URuAl is a metal (E_g = 0 eV). BaAlBO₃F₂ is an insulator. Its gap is approximately 7.52 eV.